Reported measurements

In the laboratory, Cr (Im-3m, powder, bcc, 300 K) shows a bulk modulus of 200 GPa.
According to lab measurements, Au (Fm-3m) has a bulk modulus of 173.5 GPa.
According to lab measurements, Bi2S3 (Pnma, powder) has a bulk modulus of 38.9 GPa.
According to lab measurements, Ba2NiTeO6 (R-3m, 12-layer polytype, powder) has a bulk modulus of 102 GPa.
According to lab measurements, Mg2SiO4 (Imma) has a bulk modulus of 170 GPa.
In the laboratory, LuVO4 (I41/amd, powder) shows a bulk modulus of 147 GPa.
In the laboratory, Mn2Fe3 (Fm-3m, 293 K) shows a bulk modulus of 123 GPa.
According to lab measurements, Ag (Fm-3m, 300 K) has a bulk modulus of 103.8 GPa.